The energy gap is 4.1 eV for LiNb0.75Ta0.25O3, 4.18 eV for LiNb0.25Ta0.75O3, 4.7 eV for Sr2YTaO6, 2.24 eV for PbTa2V2O11, 0 eV for PbS3Ta, 0 eV for TaSe3, 0 eV for Ta2Se, 0 eV for Ta3Ir, 3.9 eV for Ag2Ta4O11 and 0 eV for TaSi2.